Reported measurements

- Co23B6 (Fm-3m, powder): Ferrimagnetic ordering (Curie) temperature of Co23B6 with about 3 of its 23 Co atoms replaced by Mn (nominal Mn3Co20B6): value (experimental) 550 K
- Ca(FeAs)2 (I4/mmm): Tetragonal-orthorhombic structural transition temperature, on warming, of CaFe2-xNixAs2 with x = 0.015 (0.75% of Fe replaced by Ni); 172 K when undoped: value (experimental) 151 K
- YMnO3 (Pnma): Néel temperature of the transition from the paramagnet to the incommensurate sinusoidal antiferromagnet: value (experimental) 42 K
- FeTe (P63/mmc, nanostructure, 30 nm, (0001) face): Ferromagnetic Curie temperature of a 30 nm thick (0001) flake of hexagonal NiAs-type FeTe, the thickest of a series in which it falls as the flake thins (220 K at 30 nm, 215 K at 12 nm, 170 K at 4 nm): value (experimental) 220 K